The gap of Sr₃Ir₄Sn₁₃ is 0 eV, as it is metallic. The gap of Ir₂Lu is 0 eV, as it is metallic. The gap of Ir₃Lu is 0 eV, as it is metallic. ZrIr₂ is a metallic conductor, and has no gap. IrAsSb has a 0.4 eV gap. For In₃Ir, the gap is zero. For Ba₈Al₂IrO₁₄, Eg = 0.7 eV. LaIr₅ is metallic, so its gap is 0 eV. IrMo₃ is a metal, with no gap. Take the gap of Y₂Ir₂O₇ to be around 0.4 eV.